| Compound | $E_g$ (eV) |
|---|---|
| KBa2Ta3O10 | 3.5 |
| BaZrO3 | 5.3 |
| Li2BaGeSe4 | 2.4 |
| Ba2MgMoO6 | 2.7 |